The band gap of UAs is 0 eV, as it is metallic. KCo2As2 has a band gap of 0 eV. It is a metal.